UCoGe
Band gap: 0 eV

UIr₂Si₂
Band gap: 0 eV

URu₄B₄
Band gap: 0 eV

UCu₂Si₂
Band gap: 0 eV